Laboratory data

[experimental] Sn0.891In0.109S (Pnma, film, optical absorption): smallest direct gap = 1.15 eV
[experimental] ZrNiSn (F-43m, half-Heusler, optical reflectivity with Kramers-Kronig analysis): smallest direct gap = 1.0 eV
[experimental] ScN (Fm-3m, film, optical absorption): smallest direct gap = 2.15 eV
[experimental] W0.98Sn0.02O3 (P21/c, film, optical transmittance): smallest direct gap = 2.89 eV
[experimental] CuNb3O8 (P21/c, powder, optical absorption edge): smallest direct gap = 1.45 eV
[experimental] Ga2O3 (R-3c, film, corundum (alpha), optical transmission and reflection): smallest direct gap = 5.28 eV
[experimental] Cd0.59Zn0.41O (Fm-3m, film, direct absorption edge corrected for Burstein-Moss shift and band renormalisation): smallest direct gap = 2.72 eV
[experimental] HfNCl (R-3m, powder, optical spectroscopy): smallest direct gap = 4.0 eV
[experimental] Ca2ZnN2 (I4/mmm, powder, crystalline Ca2ZnN2): smallest direct gap = 1.9 eV
[experimental] Si0.068Ge0.916Sn0.016 (Fd-3m, diamond-type random alloy, photoreflectance, 300 K): smallest direct gap = 1.0 eV
[experimental] GdN (Fm-3m, film, reflection and transmission, 295 K): smallest direct gap = 1.35 eV
[experimental] ScN (Fm-3m, spectroscopic ellipsometry): smallest direct gap = 2.16 eV